TiB is a metallic conductor, and has no band gap.

Ti0.993V0.007O2 is characterized by a band gap of 3.18 eV.

La2TiZnO6 ($E_g$ = 3.9 eV) is a wide-gap material.

For Cs2TiI2Br4, the band gap is 1.38 eV.

Take the band gap of Bi6Fe2Ti3O18 to be about 2.5 eV.

Ti3AlC2 has no band gap: it is a metal.